SnS0.3Se0.7
Band gap: 0.91 eV

Cs2SnAs2Se9
Band gap: 1.45 eV